As0.41P0.59 is known to have a band gap of about 0.19 eV.

Scandium(III) phosphate possesses a band gap of about 7.2 eV.

Aluminium phosphate (AlPO4) possesses a band gap of 8.1 eV.

Zinc germanium diphosphide (ZnGeP2) (E_g = 2.2 eV) is a semiconductor.

LuNi4P2 is a metal, with no band gap.

With a band gap of 2.55 eV, CsAgPSe3 is a semiconductor.